compound, source, value [A]
Ta (P42/mnm): lattice constant a of tetragonal beta-Ta (P-421m) at room temperature, experimental, 10.211
"Ni (Fm-3m): Nearest-neighbour distance (±0.01 Å) in concentrated fcc Ni-Mn with 20 at.% Mn, from the Mn and Ni K edges; an absolute distance, not a change, and the same at 25 at.% Mn", experimental, 2.53
"ZnS (F-43m, film): Se-Zn nearest-neighbour bond length (±0.01 Å) with 64% of the S in ZnS replaced by Se, against 2.45 Å in pure ZnSe", experimental, 2.44
"In2O3 (R-3c, powder): Lattice constant a of Pbcn In2O3 (4 formula units per cell) made from the R-3c phase and recovered to ambient pressure; the R-3c phase has a = 5.4814 A, c = 14.4998 A (6 formula units)", experimental, 7.9295
"VSe2 (P-3m1, powder, 295 K): Lattice constant a of 1T-VSe2 at a hydrostatic pressure of 0.2 GPa, room temperature (lowest-pressure point of the compression run)", experimental, 3.35
"BaRuO3 (P63/mmc, 6-layer polytype, powder): Local Ru-Fe distance across the shared octahedral face in 6H BaRuO3 with 35% of the Ru replaced by Fe, at liquid-nitrogen temperature (Ru-Ru pairs in the same fit: 2.61 A)", experimental, 2.62
FeSe2 (Pnnm): Lattice constant c (Pnnm) under 17.3 GPa at room temperature (3.5859 A at ambient pressure), experimental, 3.4492
"Bi2TeSe2 (R-3m, powder): lattice constant c (hexagonal axes) of the R-3m phase at a pressure of 0.4 GPa, the lowest measured", experimental, 29.136